Tb2Ni2Sn (Immm, roughly, of the Tb moments, from magnetisation against temperature, on a polycrystal, for Tb) by measurement -> Néel temperature 66 K
NdNiC2 (Amm2, of the Nd moments, by ac magnetic susceptibility, on a polycrystal, for Nd) by measurement -> Néel temperature 17 K
CeCuAl3 (I4mm) by measurement -> Néel temperature 2.7 K
CePdGa6 (P4/mmm, by magnetic susceptibility and specific heat, on a single crystal) by measurement -> Néel temperature 5.2 K
Cr2Al (I4/mmm, by magnetometry and calorimetry, on single crystals) by measurement -> Néel temperature 634 K
CrAsRh (P-62m, of the Cr moments, by resistivity, heat capacity and magnetisation, on a single crystal, for Cr) by measurement -> Néel temperature 150 K
FeF2 (P42/mnm, from the specific heat) by measurement -> Néel temperature 78.4 K
Ce2Pd2Pb (P4/mbm) by measurement -> Néel temperature 6.2 K
CeAuSb2 (P4/nmm, by resistivity and heat capacity, on single crystals) by measurement -> Néel temperature 6.6 K
Li2Ni(WO4)2 (P-1, roughly, into an incommensurate order, by nuclear magnetic resonance, on a powder) by measurement -> Néel temperature 18 K
EuSnP (P4/nmm, give or take 1, by magnetic susceptibility, on a single crystal) by measurement -> Néel temperature 21 K
CDy2Fe2Si2 (C2/m, roughly, of the Dy moments, by magnetisation and specific heat, for Dy) by measurement -> Néel temperature 26 K
NaMnF4 (P21/c, by neutron diffraction, on a powder) by measurement -> Néel temperature 13 K
Nd2S3 (Pnma, the upper of two transitions) by measurement -> Néel temperature 2.75 K
CoF3 (R-3c) by measurement -> Néel temperature 460 K
EuMn2Sb2 (P-3m1, roughly, of the Mn moments, from the heat capacity, on a single crystal, for Mn) by measurement -> Néel temperature 130 K
Mn3ZnN (Pm-3m) by measurement -> Néel temperature 183 K
FeSn (P6/mmm, by susceptibility and heat capacity, on a single crystal) by measurement -> Néel temperature 365 K
TbPO4 (I41/amd, by neutron diffraction, on a single crystal) by measurement -> Néel temperature 2.28 K
CuRh2O4 (I41/amd, of the Cu moments, by heat capacity, on a polycrystal, for Cu) by measurement -> Néel temperature 23.5 K
BaFe2Se3 (Pnma, roughly, by neutron diffraction, on a powder) by measurement -> Néel temperature 254.6 K
MnH8Cl2O4 (P21/c, from an anomaly in thermal expansion, on a single crystal) by measurement -> Néel temperature 1.62 K
CeNiGe2 (Cmcm, roughly, of the Ce moments, by magnetic susceptibility, on a polycrystal, for Ce) by measurement -> Néel temperature 4.1 K
DyGa2 (P6/mmm, by specific heat and neutron diffraction, on a polycrystal) by measurement -> Néel temperature 11 K